The conduction band of NdVO4 (zircon) lies 3.72 eV above its valence band. How wide is the band gap in La2TiZnO6? It's about 3.9 eV.